CdSiO3 ($E_g$ = 5.1 eV) is an insulator.

The accepted value for the energy gap of CdSc2S4 is 2.3 eV.

The energy gap is 2.21 eV in Cd4P2Cl3, against 1.58 eV in CaCd2P2.

It takes 1.58 eV to lift an electron across the energy gap of Cd0.877Zn0.123Te.

What is the energy gap of Cd? It has none, as it is a metal.